| Material | Band gap (eV) |
|---|---|
| Mn5Ge3 | 0 |
| ZrGe | 0 |
| Cu0.68Ga0.64Ge0.35S2 | 2.3 |
| FeGe2 | 0 |
| BaGe2 | 1.0 |
| Ba3GeO | 0.58 |